Some typical values of the band gap are 4.79 eV for Al0.2Ga1.8O3, 5.8 eV for barium aluminate (BaAl2O4), 0 eV for Ti2AlC, 0 eV for manganese aluminum boride (Mn2AlB2), 0 eV for YbAlB4, 0.18 eV for Al2(FeSi)3, 0.06 eV for CeFe2Al10, 3.6 eV for lithium aluminum selenide (LiAlSe2), 0 eV for ScAlAu2 and 2.25 eV for CuAlGeSe4.